The band gap in FeVO4 amounts to about 2.1 eV.

The band gap of DyVO4 is 3.72 eV.

Going from V2PO5 to BiZn2VO6, the band gap rises from 0.48 eV to 2.4 eV.

OV3Zr3 has a band gap of 0 eV. It is a metal.

E_g(LuVO4) = 3.8 eV.